## ZnSe (F-43m): Rise of the direct (Gamma-Gamma) band gap of Zn1-xBexSe per 1% of Zn replaced by Be, linear for x up to 0.60, at low temperature (positive means the gap widens)
Experimental results
value: 23 meV per % Be